Lithium manganese(III,IV) oxide (LiMn2O4) exhibits a band gap of approximately 1.2 eV. Yb(MnSb)2's band gap is 0.4 eV. For MnCd4Te5, $E_g$ = 1.72 eV. Dimanganese phosphide (Mn2P) is metallic, so its band gap is 0 eV.